The band gap is 0.4 eV for Pb0.6Ge0.4Se, 0 eV for V₅Ge₃, 0 eV for UGe₃ and 0 eV for CeCu₂Ge₂.